Laboratory data

As measured, TiH10N4F6 (P21, 293 K) is found to have a unit cell of 8.69 Å³ per atom.

As measured, MnTe (P63/mmc) is found to have a unit cell of a = 4.164 Å, c = 6.726 Å, 25.25 Å³ per atom.

As measured, Mg6Si7Ni16 (Fm-3m, powder) is found to have a unit cell of a = 11.316 Å.

As measured, PuTeSO7 (P21/c, 100 K) is found to have a unit cell of 13.15 Å³ per atom.

C9H12NO2 (P-1, 93 K) was studied experimentally, and its unit cell equals 9.02 Å³ per atom.

As measured, Fe0.29Mn0.71S (Fm-3m, rock salt, 300 K) is found to have a unit cell of a = 5.165 Å.

YbPt3 (Pm-3m, powder) was studied experimentally, and its unit cell equals a = 4.035 Å.

As measured, Mg3H2S2O10 (P43212, 293 K) is found to have a unit cell of a = 7.454 Å, c = 12.885 Å, 10.53 Å³ per atom.

C8H7O5 (P-1, 296 K) was studied experimentally, and its unit cell equals 9.72 Å³ per atom.

NaO3 (Imm2, powder) was studied experimentally, and its unit cell equals c = 5.77 Å.

Li2Te (Fm-3m) was studied experimentally, and its unit cell equals a = 6.517 Å.

Al2P2H9NO11 (P21/c, 115 K) was studied experimentally, and its unit cell equals 8.54 Å³ per atom.

Na3Li3V2F12 (Ia-3d) was studied experimentally, and its unit cell equals a = 12.409 Å, 11.94 Å³ per atom.

LiMnO2 (Pmmn) was studied experimentally, and its unit cell equals a = 2.806 Å, b = 4.576 Å, c = 5.749 Å, 9.23 Å³ per atom.

As measured, Dy5Ga3 (I4/mcm) is found to have a unit cell of a = 7.635 Å, c = 14.035 Å, 25.57 Å³ per atom.

As measured, ZrTiCuO5 (P212121, 295 K) is found to have a unit cell of a = 3.587 Å, b = 6.697 Å, c = 14.668 Å, 11.01 Å³ per atom.

As measured, SrLiAlSb2 (P-3m1) is found to have a unit cell of a = 4.584 Å, c = 7.697 Å.

As measured, NiAsS (P213) is found to have a unit cell of a = 5.685 Å.

As measured, FeSnF6 (R-3) is found to have a unit cell of a = 5.27 Å, c = 14.063 Å, 14.09 Å³ per atom.

Ba2NiAg2(SeO)2 (I4/mmm, powder, 5 K) was studied experimentally, and its unit cell equals a = 4.21 Å, c = 19.888 Å.

GaAs (F-43m) was studied experimentally, and its unit cell equals a = 5.654 Å, 22.59 Å³ per atom.

H9C2IN2 (Pbca, 123 K) was studied experimentally, and its unit cell equals a = 8.138 Å, b = 8.626 Å, c = 16.785 Å, 10.52 Å³ per atom.

As measured, HoCrO3 (Pnma, powder, orthorhombic GdFeO3-type perovskite, Pbnm setting, 300 K) is found to have a unit cell of a = 5.25 Å, b = 5.516 Å, c = 7.544 Å.

Ag2PbO2 (C2/c) was studied experimentally, and its unit cell equals 17.30 Å³ per atom.